The band gap of nickel ditelluride (NiTe2) is 0 eV, as it is metallic. Ni(CN)2 (Eg = 2.0 eV) is a semiconductor.